| Material | Bandgap (eV) |
|---|---|
| ScVO4 | 3.49 |
| ScV0.2P0.8O4 | 4.18 |
| Ba3SnSb2Se8 | 0.97 |
| Hg3Se2Br2 | 2.22 |
| Ga2.25As0.75Se2.25 | 1.7 |
| MgSrSnSe4 | 1.8 |